formula, source, elastic constant C12 [GPa]
CsP(HO2)2 (P21/m), measured, 11.4
"CaF2 (Fm-3m, 300 K)", measured, 44.51
Fe1.09Ni2.91 (Fm-3m), measured, 144.4
"ThO2 (Fm-3m, fluorite, 300 K)", measured, 106
"CoSi (P213, 300 K)", measured, 131.3
"CeRhIn5 (P4/mmm, tetragonal HoCoGa5 type, 300 K)", measured, 45.8
"CaFe(SiO3)2 (C2/c, 293 K)", measured, 69
"Bi (R-3m, 300 K)", measured, 24.7